The accepted value for the energy gap of Hg2Ta2O7 is around 1.8 eV.

The accepted value for the energy gap of Li3TaO4 is 4.65 eV.

For PRhTa, the energy gap is zero.

TaB2 is metallic, so its energy gap is 0 eV.

Ta3Pb has no energy gap: it is a metal.

Take the energy gap of YTaN2O to be 2.1 eV.

OsTa is a metallic conductor, and has no energy gap.

What is the energy gap of LiNb0.3Ta0.7O3? It is 4.09 eV.

The energy gap of SnTa3 is 0 eV, as it is metallic.

CoTa2 is a metal (Eg = 0 eV).